Reported measurements

| compound | mean surface energy [J/m²], measured |
|---|---|
| Mo (Im-3m) | 3 |